| Compound | Eg (eV) |
|---|---|
| CsCu5S3 | 1.41 |
| CsPbBr1.2Cl1.8 | 2.65 |